The valence and conduction bands of trisodium antimonide are separated by 1.1 eV. The band gap in antimony tritelluride amounts to about 0.3 eV. The band gap of Bi(SbTe2)3 (0.17 eV) is narrower than that of Sb4Cl2O5 (3.4 eV). Ca5Sb2(NH)2 exhibits a band gap of around 1.88 eV. Cesium silver antimony bromide possesses a band gap of approximately 1.64 eV. Sb2PbO6 (E_g = 3.54 eV) is a wide-gap material. Palladium diantimonide is a metal, with no band gap. For ScPdSb, the band gap is around 0.23 eV. MnSb2Se4 has a 0.31 eV band gap.